{"formula": "Co3(SnS)2 (R-3m, 8 K): Ordered moment per Co atom in the ferromagnetic state (Co spins parallel, along c) at 8 K (uncertainty 0.02)", "source": "measured", "value [muB per Co atom]": 0.28}